With a forbidden gap of 1.15 eV, Sr3.00N0.92O0.060Sb1.00 is a semiconductor. The forbidden gap of SbI₃(S₈)₃ is 2.52 eV. Pb₉Sb₂₂S₄₂ possesses a forbidden gap of 1.48 eV. The forbidden gap is 2.4 eV in TiIrSb, against 0.58 eV in Ga0.877In0.123As0.112Sb0.888. KZrCuS₃ has a 1.4 eV forbidden gap.